The band-gap energy is 3.2 eV for Cu2PHO5 and 1.3 eV for CuNb3O8.